Band-gap energy
- OsP4: 0.4 eV
- Cu6PS5Cl: 2.22 eV
- BaOs4P12: 0 eV
- Ca2Cu6P5: 0 eV
- ScV0.5P0.5O4: 3.46 eV
- IrP2: 1.1 eV
- GaPO4: 7.1 eV
- PRhTa: 0 eV
- NaTePO5: 3.83 eV
- MnP4 (C2/c): 0.28 eV